Laboratory data

| formula | electron affinity [eV], measured |
|---|---|
| ZnO (P63mc, film, wurtzite) | 4.49 |
| Cs3Sb (Fm-3m, film) | 0.45 |
| CdS (P63mc) | 4.8 |